The forbidden gap in Tl₄PbI₆ amounts to 2.35 eV. Thallium vanadium sulfide has a forbidden gap of about 1.8 eV.